Reported measurements

formula, source, unit cell
Sn3Se4.99S1.01 (P-3m1), experimental, c = 6.08 Å
TaC0.94 (Fm-3m), experimental, a = 4.459 Å
Na2LiFeSi6O15 (Cmce), experimental, "a = 14.004 Å, b = 17.337 Å, c = 10.072 Å, 12.23 Å³ per atom"
"PbTaSe2 (P-6m2, hexagonal non-centrosymmetric P-6m2, 300 K)", experimental, c = 9.35 Å
K2NiF4 (I4/mmm), experimental, "a = 4.006 Å, c = 13.076 Å, 14.99 Å³ per atom"
"CsSmSiS4 (P212121, powder)", experimental, "a = 6.387 Å, b = 6.706 Å, c = 17.709 Å"
"LuH2 (Fm-3m, powder, cubic fluorite)", experimental, a = 5.032 Å
"N2H13RuC5O3SCl3 (P-1, 293 K)", experimental, 11.79 Å³ per atom
BaAuGa (P213), experimental, a = 6.935 Å
"BaNa2V2FeO8 (P-3m1, 293 K)", experimental, "a = 5.573 Å, c = 7.103 Å, 13.65 Å³ per atom"
Ho2Te5O13 (P-1), experimental, 15.29 Å³ per atom
"Rh0.72Ir0.28Te2 (P-3m1, 300 K)", experimental, "a = 3.923 Å, c = 5.393 Å"
"Tb2Ni1.78In (P4/mbm, 1.6 K)", experimental, "a = 7.346 Å, c = 3.67 Å"
"KReO4 (I41/a, powder, 295 K)", experimental, "a = 5.676 Å, c = 12.699 Å"
Hg7Cl2O3 (Pbcm), experimental, "a = 6.471 Å, b = 11.796 Å, c = 13.89 Å, 22.09 Å³ per atom"
"HfTl2PbSe4 (C2/c, 296 K)", experimental, 27.82 Å³ per atom
KThCuS3 (Cmcm), experimental, "a = 4.076 Å, b = 13.846 Å, c = 10.528 Å"
"KH3C6SNO3F9 (C2/c, 173 K)", experimental, 13.10 Å³ per atom
HfSi (Pnma), experimental, "a = 6.889 Å, b = 3.772 Å, c = 5.223 Å, 16.97 Å³ per atom"
CaNi(SiO3)2 (C2/c), experimental, "a = 9.734 Å, b = 8.891 Å, c = 5.228 Å"
Ho6GaCo2 (Immm), experimental, "a = 9.294 Å, b = 9.37 Å, c = 9.804 Å, 23.72 Å³ per atom"
"Ba3CdIr2O9 (C2/c, powder, monoclinically distorted 6H perovskite, 4 K)", experimental, "a = 5.875 Å, b = 10.162 Å, c = 14.714 Å"
CaCsFe4As4 (P4/mmm), experimental, "a = 3.891 Å, c = 13.414 Å"
"BaMnAsF (P4/nmm, powder)", experimental, "a = 4.274 Å, c = 9.588 Å"
SrIF (P4/nmm), experimental, c = 8.833 Å
"YbB12 (Fm-3m, 130 K)", experimental, "a = 7.458 Å, 7.98 Å³ per atom"
InPaO4 (Fm-3m), experimental, a = 5.28 Å
CeCuGa3 (I4/mmm), experimental, "a = 4.273 Å, c = 10.44 Å"
"Ca2CoTeO6 (P21/c, powder, 295 K)", experimental, b = 5.59 Å
"Ba3Zr2S7 (I4/mmm, 295 K)", experimental, "a = 4.998 Å, c = 25.502 Å, 26.55 Å³ per atom"
Nd4NiMg (F-43m), experimental, a = 14.007 Å
"SmMnO3 (Pnma, 296 K)", experimental, "a = 5.787 Å, b = 7.515 Å, c = 5.365 Å, 11.66 Å³ per atom"